For Zn0.9Ga0.1N0.1O0.9, the band gap is approximately 2.82 eV.

The band gap of RbGaGeS4 (3.26 eV) is narrower than that of LiGaO2 (5.6 eV).

Ga2O3 (β) is known to have a band gap of 4.85 eV.

Ga1.04In0.96P2 has a band gap of 1.9 eV.

It takes 1.78 eV to lift an electron across the band gap of GaTe0.6Se0.4.